Going from SnBi2S4 to Bi2S3, the band gap rises from 0.54 eV to 1.3 eV.

The band gap of BiGdO3 (2.25 eV) is narrower than that of Bi0.5Na0.5TiO3 (3.3 eV).